Q: What elastic constant C11 has been measured for Fe0.107Ni0.893 (Fm-3m, 4 K)?
A: 262.7 GPa.

Task: give the experimental result for Pt (Fm-3m, 0 K).
Answer: elastic constant C11 358 GPa

Task: give the experimental result for Ni (Fm-3m).
Answer: elastic constant C11 250.8 GPa

Task: give the experimental result for EuO (Fm-3m, 78 K).
Answer: elastic constant C11 192 GPa

Task: give the experimental result for NaF (Fm-3m, 298 K).
Answer: elastic constant C11 97.3 GPa

Task: give the experimental result for UO2 (Fm-3m, 298 K).
Answer: elastic constant C11 396 GPa

Q: What elastic constant C11 has been measured for SiC (P63mc, 6-layer polytype, 300 K)?
A: 501 GPa.

Task: give the experimental result for FeSi (P213, 300 K).
Answer: elastic constant C11 316.7 GPa

Q: What elastic constant C11 has been measured for InSb (F-43m)?
A: 69.2 GPa.

Q: What elastic constant C11 has been measured for Ca0.96Na0.04Al1.96Si2.04O8 (P-1)?
A: 132.2 GPa.

Q: What elastic constant C11 has been measured for BN (F-43m)?
A: 820 GPa.

Task: give the experimental result for CsCl (Pm-3m, 300 K).
Answer: elastic constant C11 36.7 GPa

Q: What elastic constant C11 has been measured for LiI (Fm-3m, 295 K)?
A: 29.22 GPa.

Task: give the experimental result for Y3Ga5O12 (Ia-3d).
Answer: elastic constant C11 290.3 GPa

Task: give the experimental result for Dy (P63/mmc, 295 K).
Answer: elastic constant C11 74 GPa

Q: What elastic constant C11 has been measured for BiB3O6 (C2, alpha, monoclinic, 293 K)?
A: 159.7 GPa.

Q: What elastic constant C11 has been measured for Eu3Fe5O12 (Ia-3d)?
A: 251 GPa.

Task: give the experimental result for Al2SiO4.58F1.42H0.58 (Pnma).
Answer: elastic constant C11 353.4 GPa

Task: give the experimental result for Rb (Im-3m, 6 K).
Answer: elastic constant C11 3.42 GPa

Task: give the experimental result for ThO2 (Fm-3m, fluorite, 300 K).
Answer: elastic constant C11 367 GPa

Q: What elastic constant C11 has been measured for RbI (Fm-3m, on a single crystal)?
A: 25.8 GPa.

Task: give the experimental result for TiB2 (P6/mmm, 300 K).
Answer: elastic constant C11 654.5 GPa

Q: What elastic constant C11 has been measured for YbAl3 (Pm-3m, cubic AuCu3-type, 300 K)?
A: 166 GPa.

Task: give the experimental result for Au (Fm-3m, 300 K).
Answer: elastic constant C11 192.5 GPa

Q: What elastic constant C11 has been measured for Si3N4 (P63/m)?
A: 433 GPa.

Task: give the experimental result for SrCO3 (Pnma).
Answer: elastic constant C11 75.4 GPa

Task: give the experimental result for CaWO4 (I41/a, 300 K).
Answer: elastic constant C11 143.9 GPa

Task: give the experimental result for Ru (P63/mmc).
Answer: elastic constant C11 576.3 GPa

Task: give the experimental result for MgAl2O4 (Fd-3m, cubic spinel, 300 K).
Answer: elastic constant C11 291.3 GPa

Task: give the experimental result for NbO2 (I41/a, 295 K).
Answer: elastic constant C11 433 GPa

Task: give the experimental result for NdScO3 (Pnma).
Answer: elastic constant C11 307 GPa

Task: give the experimental result for CrSi2 (P6222, hexagonal C40).
Answer: elastic constant C11 372.2 GPa